Reported measurements

Rb2NiH12S2O14 (P21/c, 293 K) by measurement -> unit cell 10.9 Å³ per atom
Ca3MnCoO6 (R-3c, powder) by measurement -> unit cell a = 9.13 Å, c = 10.58 Å
BiSCl0.85I0.15 (Pnma) by measurement -> unit cell a = 7.99 Å, b = 4.02 Å, c = 9.9 Å
GdSi2 (I41/amd) by measurement -> unit cell a = 4.04 Å, c = 13.8 Å
C21H23NO3 (P-1, 150 K) by measurement -> unit cell 9.0 Å³ per atom
NiS1.51Se0.49 (Pa-3, pyrite, 12 K) by measurement -> unit cell a = 5.73 Å
MnInNi2 (Fm-3m) by measurement -> unit cell a = 6.07 Å, 14.0 Å³ per atom
Tb16B4Br23 (C2/m) by measurement -> unit cell 28.3 Å³ per atom
CuH24C6S2N4O8 (Pnnm, 150 K) by measurement -> unit cell a = 7.1 Å, b = 15.5 Å, c = 7.22 Å, 8.8 Å³ per atom
AuI (P42/ncm) by measurement -> unit cell a = 4.35 Å, c = 13.73 Å, 32.5 Å³ per atom
KY3F10 (Fm-3m, 293 K) by measurement -> unit cell a = 11.55 Å, 13.8 Å³ per atom
Er2Be2SiO7 (P-421m, powder, tetragonal, 4 K) by measurement -> unit cell a = 7.26 Å, c = 4.74 Å
Pb0.516Cd0.398Sr0.085F2 (Fm-3m) by measurement -> unit cell a = 5.7 Å
Ba4Ca4Tl3Cu6O19 (I4/mmm) by measurement -> unit cell a = 3.84 Å, c = 67.4 Å, 13.8 Å³ per atom
Bi4Se3 (R-3m) by measurement -> unit cell a = 4.27 Å, c = 40 Å, 30.1 Å³ per atom
Y2CBr2 (R-3m, 3-layer polytype) by measurement -> unit cell a = 3.75 Å, c = 29.12 Å
NbSe3 (P21/m) by measurement -> unit cell 21.4 Å³ per atom
CdH4C3SN3Cl (Pbcn, 296 K) by measurement -> unit cell a = 10.81 Å, b = 7.61 Å, c = 17.77 Å, 14.1 Å³ per atom
H3C2N (P21/c, 201 K) by measurement -> unit cell 11.1 Å³ per atom
CaF2 (Fm-3m) by measurement -> unit cell a = 5.46 Å, 13.6 Å³ per atom
CuH2SO5 (P-1, 100 K) by measurement -> unit cell a = 5.03 Å, b = 5.15 Å, c = 7.56 Å
CaFe2As2 (Fmmm, orthorhombic, antiferromagnetic, 10 K) by measurement -> unit cell a = 5.51 Å, b = 5.45 Å, c = 11.66 Å
CdSnAs2 (I-42d, powder, chalcopyrite) by measurement -> unit cell a = 6.1 Å, c = 11.93 Å
YbSiIr (Pnma) by measurement -> unit cell a = 6.67 Å, b = 4.14 Å, c = 7.43 Å, 17.1 Å³ per atom